Reported measurements

| formula | value [GPa], measured |
|---|---|
| Ti2CS (P63/mmc, powder): Bulk modulus at zero pressure, -V dP/dV (positive: the cell volume shrinks under pressure), from a Birch-Murnaghan fit of cell volume against pressure up to 47 GPa at room temperature; uncertainty 3 GPa | 191 |